Measured properties

[lab-measured] LaNiO3 (R-3c, powder, 295 K): Lowest Eu fraction x studied at which La1-xEuxNiO3 is orthorhombic (Pbnm) instead of rhombohedral (R-3c) at room temperature; the next lower sample, x = 0.2, is still rhombohedral: value = 0.4 Eu fraction of La sites